Values from experiment

compound	value (measured) [mK]
Yb(SiRh)2 (I4/mmm): Antiferromagnetic ordering (Néel) temperature of YbRh2Si2 with 10% of the Rh replaced by Fe, listed as zero because no order is detected (paramagnetic Fermi liquid), against 70 mK in the undoped crystal	0